Reported measurements

Mg2SiO4 (Pnma): Zero-pressure slope with hydrostatic pressure of forsterite's elastic constant coupling the 4.76 A and 5.98 A axes (c13 in Pbnm, c23 in Pnma); positive means it rises by measurement -> value 3.62 GPa/GPa